Table 1. Bandgap of some solids
Material	E_g (eV)
LiAsSe2	1.06
AgInGeSe4	1.58